When CsNaTiO3 (Cmcm, powder) is measured, the unit cell is b = 11.203 Å.

Researchers measured CaCdSn (P-62m) and found that its unit cell is a = 7.627 Å, c = 4.7 Å.